Reported measurements

- Ta2NiS5 (Cmcm, orthorhombic Cmcm, along a): electronic permittivity (measured) 22
- AlP (F-43m): electronic permittivity (measured) 7.5